Cd4HgTe5 is characterized by a forbidden gap of 1.05 eV.

Another example is CdTl2SnSe4, with a forbidden gap of 1.39 eV.

With a forbidden gap of about 2.43 eV, Zn5CdSe6 is a semiconductor.

Cadmium antimonide has a 0.45 eV forbidden gap.